Laboratory data

Experiments find that Zn3N2 (Ia-3, 298 K) has a formation enthalpy of -23 kJ/mol.
Experiments find that BaSeO4 (Pnma) has a formation enthalpy of -1150 kJ/mol.